LaCuSb2 has a bandgap of 0 eV. It is a metal.

Cu3HoS3 has a 1.65 eV bandgap.

Take the bandgap of Cu2ZnGeSe4 to be 1.63 eV.

How wide is the bandgap in LiVCuO4? It's 2.15 eV.

What is the bandgap of CuCd2InSe4? It is 1.05 eV.

EuCu5 is a metal, with no bandgap.

The conduction band of Cu2O lies approximately 2.1 eV above its valence band.

Another example is Cu2Se, with a bandgap of about 1.2 eV.

BiCuSeO exhibits a bandgap of around 0.8 eV.

How wide is the bandgap in Cu3LiSn2O6? It's 2.2 eV.